Laboratory data

- MoPbO4 (I41/a): elastic constant C11 (experimental) 108 GPa
- Ca(HO)2 (P-3m1): elastic constant C11 (experimental) 102.8 GPa
- Pd (Fm-3m, 300 K): elastic constant C11 (experimental) 227.1 GPa
- Y2Ti2O7 (Fd-3m): elastic constant C11 (experimental) 329.5 GPa
- Fe0.41Ni0.59 (Fm-3m): elastic constant C11 (experimental) 224 GPa
- Na (Im-3m): elastic constant C11 (experimental) 7.6 GPa
- Zn4Si2H4O10 (Imm2, orthorhombic hemimorphite): elastic constant C11 (experimental) 88.2 GPa
- GaPO4 (P3121, 298 K): elastic constant C11 (experimental) 63.84 GPa